Measured properties

compound & method & band gap [eV] \\
\hline
BaGa2SiS6 (R3) & experiment & 3.8 \\
Sb2Se3 (Pnma, nanostructure, optical absorption) & experiment & 1.2 \\
CaMnO3 (Pnma, onset of optical conductivity) & experiment & 1.6 \\
ZrS2 (P-3m1, optical absorption) & experiment & 1.8 \\